Band gap
- BaSe: 3.7 eV
- BaSrTa₂(NO₂)₂: 1.95 eV